Laboratory data

As measured, NaNbO3 (Pbcm, spectroscopic ellipsometry, 295 K) is found to have a band gap of 3.78 eV.
CuInS2 (I-42d, optical absorption and thermoreflectance) was studied experimentally, and its band gap equals 1.5 eV.
As measured, CdBiO2I (I4/mmm, optical absorption edge) is found to have a band gap of 2.52 eV.
Sr3Sc2Ag2Se2O5 (I4/mmm, polycrystal, diffuse reflectance, 295 K) was studied experimentally, and its band gap equals 2.4 eV.
NiI2 (R-3m, film, 2 layers, scanning tunnelling spectroscopy, 2 K) was studied experimentally, and its band gap equals 1.76 eV.
As measured, Fe2TiSi (Fm-3m, film, full Heusler L2_1, optical absorption (FTIR and UV/Vis), 300 K) is found to have a band gap of 0.4 eV.
BaSnO3 (Pm-3m, film, cubic perovskite, optical transmittance) was studied experimentally, and its band gap equals 3.1 eV.
Fe2SiSe4 (Pnma, olivine-type orthorhombic, diffuse reflectance spectroscopy) was studied experimentally, and its band gap equals 0.66 eV.
As measured, In0.13Ga0.87N (F-43m, film, absorption edge in photoluminescence excitation, 7 K) is found to have a band gap of 2.82 eV.
As measured, MnC2(SN)2 (C2/m, powder, diffuse reflectance) is found to have a band gap of 4.2 eV.
Cs2FeAgCl6 (Fm-3m) was studied experimentally, and its band gap equals 1.55 eV.
As measured, Ca0.98Mn0.005Nd0.01Mo0.985W0.015O4 (I41/a, doped, scheelite-type tetragonal, UV-vis diffuse reflectance, 300 K) is found to have a band gap of 3.73 eV.
RbCu2VS4 (Ama2, optical measurement) was studied experimentally, and its band gap equals 1.45 eV.
As measured, InI3 (P21/c, powder, diffuse reflectance) is found to have a band gap of 2.71 eV.
GeS (Pnma, orthorhombic layered alpha-GeS, optical absorption, 300 K) was studied experimentally, and its band gap equals 1.56 eV.
CuSbSe2 (Pnma, powder, diffuse reflectance) was studied experimentally, and its band gap equals 1.04 eV.